| Crystal | $E_g$ (eV) |
|---|---|
| ThNi2Al3 | 0 |
| sodium beta-alumina (NaAl11O17) | 6.0 |
| Er2Al3Si2 | 0 |
| uranium trialuminide (UAl3) | 0 |
| V5Al8 | 0 |
| Ca3Al2Ge3O12 | 6.0 |
| yttrium scandium aluminum garnet | 6.0 |
| lithium strontium hexafluoroaluminate (LiSrAlF6) | 10.4 |
| americium (Am) | 0 |
| argon | 14.2 |